| Compound | Eg (eV) |
|---|---|
| Tl2Ge2Se5 | 2.0 |
| Cr2Ge2Te6 | 0.6 |
| CuLa3GeSe7 | 2.0 |
| TaGe2 | 0 |
| RbSmGeSe4 | 2.2 |
| Cu2GeS3 | 1.59 |
| Cu2CdGeS0.8Se3.2 | 1.45 |
| Zr5Ge3 | 0 |
| GeI2 | 2.59 |
| Cu2GeS1.2Se1.8 | 1.26 |